Na2CaV4O12 is a semiconductor whose band gap is 2.92 eV.

For calcium pyroniobate, $E_g$ = 4.3 eV.

CaAl2Si2 has no band gap: it is a metal.

Calcium iodide possesses a band gap of 6.0 eV.